Experimental results

compound, source, value [°C]
"BaTiO3 (R3m): Relaxor (short-range polar order) transition temperature Tm, taken as the permittivity maximum at 1 kHz, of BaTiO3 with 10% Nb on the Ti site, compensated by Ti vacancies; it falls as Nb is added (-50 °C at 7% Nb)", lab-measured, -130
"VO2 (P42/mnm, film, 7 nm): Metal-insulator (rutile to monoclinic, V-V dimerisation) transition temperature of a 7 nm film fully strained in tension in the (110) plane by TiO2 (misfit +3.5% along [001], +0.85% along [1-10]); bulk VO2 transforms near 68 °C, and an almost relaxed, oxygen-deficient 300 nm film of the same series at 49.4 °C", lab-measured, 75.6
LiNbO3 (R3c): Ferroelectric Curie temperature (ferroelectric to paraelectric transition) of near-stoichiometric LiNbO3 doped with 1.98 mol% MgO, lab-measured, 1213
"Ni3Sb (Pmmn): Structural transition temperature of Ni3Sb: the cubic D03 (Fm-3m) high-temperature phase is stable above this temperature, whereas the orthorhombic Pmmn form is a low-temperature phase. Stated for a Ni-deficient alloy with 72.5 at.% Ni, not for the stoichiometric compound", lab-measured, 530
"CsP(HO2)2 (P21/m): Temperature of the monoclinic-to-cubic superprotonic (order-disorder) transition with 75% of the Cs in CsH2PO4 replaced by Rb, up from 227.6 °C without Rb", lab-measured, 256.1
"BaTiO3 (R3m): Temperature at which rhombohedral ferroelectric order gives way to orthorhombic on heating, with 5% of Ti replaced by Sn (-64 °C undoped)", lab-measured, 8
"ZnNi (P4/mmm): Peritectoid temperature (Ni) + β = NiZn in the Ni-Zn system: on heating above it, tetragonal NiZn gives way to the CsCl-type β phase (47.3 at.% Zn) plus Ni-rich fcc solid solution", lab-measured, 810
"VO2 (C2/m, nanostructure): Temperature (±0.1 °C) at which the M2 (C2/m; not VO2(B)) and M1 (P21/c) phases of unstrained VO2 have equal free energy, the triple point with rutile. Below it M1 has the lower free energy at zero stress", lab-measured, 65
"Sc (P63/mmc): Temperature of the hcp (alpha) to bcc (beta) transition of scandium at ambient pressure, where the two phases have equal free energy (hcp is stable below it, bcc above it up to melting at 1541 °C)", lab-measured, 1337
"SrSnO3 (Pnma, powder): Temperature at which SrSnO3 changes on heating from orthorhombic Pnma to orthorhombic Imma (continuous octahedral-tilting transition)", lab-measured, 636
BaTiO3 (R3m): Temperature of the transition from rhombohedral to orthorhombic ferroelectric order with 40% of the Ba replaced by Sr (-80 °C in pure BaTiO3), lab-measured, -109
"RbP(HO2)2 (P21/m): Temperature of the order-disorder (superprotonic) transition from monoclinic P21/m to cubic on heating, with 75% of the Rb replaced by Cs (Cs0.75Rb0.25H2PO4)", lab-measured, 234